Calcium pyroniobate (Ca2Nb2O7) is a wide-gap material. Its energy gap is around 4.3 eV. Bi4O5I2 possesses an energy gap of 2.18 eV. What is the energy gap of Nb5OPt3? It has none, as it is a metal. Erbium orthochromite possesses an energy gap of around 3.28 eV. The conduction band of zinc iodate (Zn(IO3)2) lies 3.9 eV above its valence band. Silver metagermanate (Ag2GeO3) has a 1.8 eV energy gap.